RhSeCl is a semiconductor whose band gap is approximately 1.4 eV.

CdLa2O2Se2 possesses a band gap of about 3.3 eV.

CrSbSe3 possesses a band gap of 0.7 eV.

It takes approximately 0.32 eV to lift an electron across the band gap of Y4Ti(SeO)4.

What is the band gap of Tl2Hg3Se4? It is about 1.57 eV.

Zn0.92Cd0.08Se has a 2.61 eV band gap.